- Ce0.55Y0.45 (R-3m, 9-layer polytype): unit cell (measured) a = 3.645 Å, c = 26.368 Å